Experiment gives LiCr0.5Mn1.5O4 (Fd-3m) a unit cell of a = 8.196 Å.

Experiments find that Sb2N5F11 (C2/c) has a unit cell of 15.47 Å³ per atom.

Experiments find that B5H16C4NO11 (P1, 120 K) has a unit cell of 9.50 Å³ per atom.

Experiment gives TmN (Fm-3m, powder) a unit cell of a = 4.81 Å.

Experiments find that Mo2NiB2 (Immm, powder) has a unit cell of a = 3.185 Å, b = 4.56 Å, c = 7.087 Å.

Experiments find that TbSb (Fm-3m, powder) has a unit cell of a = 6.17 Å.

Experiment gives MnH6C2O6 (P21/c) a unit cell of 10.10 Å³ per atom.

Experiments find that Zn3Sb4O6F6 (I-43m, 293 K) has a unit cell of a = 8.129 Å, 14.14 Å³ per atom.

Experiment gives Ho6FeSb2 (P-62m) a unit cell of a = 8.085 Å, c = 4.14 Å, 26.04 Å³ per atom.

Experiment gives TiS (P-6m2, powder) a unit cell of a = 3.287 Å, c = 3.21 Å.

Experiments find that Cr2FeS4 (C2/m) has a unit cell of a = 12.84 Å, b = 3.44 Å, c = 5.94 Å.

Experiment gives CsEu(MoO4)2 (P2/c, powder) a unit cell of a = 9.525 Å, b = 5.089 Å, c = 8.09 Å.

Experiments find that EuGa (P-1) has a unit cell of 27.53 Å³ per atom.

Experiments find that AlCuSe2 (I-42d) has a unit cell of a = 5.607 Å.

Experiments find that BaZr0.9Y0.1O2.95 (Pm-3m, doped, cubic perovskite) has a unit cell of a = 4.202 Å.

Experiment gives LuN (Fm-3m) a unit cell of a = 4.766 Å, 13.53 Å³ per atom.